K₂SrTa₂O₇ is a wide-gap material. Its band gap is around 3.8 eV.

KAgTeS₃ has a band gap of 2.4 eV.

How wide is the band gap in KCdCO₃F? It's 5.11 eV.

Consider KBiS₂ (alloy), which has a band gap of 1.23 eV.